| Material | $E_g$ (eV) |
|---|---|
| Pr2Ru2O7 | 0.25 |
| LaRu2Si2 | 0 |